CrSbS₃
Band gap: 0.9 eV

HoNiSb
Band gap: 0.15 eV

Tl₇Sb₂
Band gap: 0 eV

OsSbS
Band gap: 1.2 eV

Ge₃₈Sb₈I₈
Band gap: 1.16 eV

Ba2As1.25Sb0.75S5
Band gap: 1.82 eV

Ca6As1.01Sb0.99N2
Band gap: 1.5 eV

Sr3.00N0.92O0.060Sb1.00
Band gap: 1.15 eV

Bi1.1Sb0.9Te2S
Band gap: 0.36 eV

AgSbS₂
Band gap: 1.72 eV